The accepted value for the bandgap of KSrPS₄ is about 3.92 eV. KBiO₃ has a bandgap of about 2.04 eV. The bandgap of K₂ZnSe₂ (3.4 eV) is narrower than that of K₂Pb₃C₃O₉F₂ (4.32 eV). The bandgap of KMnCuTe₂ is 0.95 eV. KNiF₃ is an insulator whose bandgap is around 6.2 eV.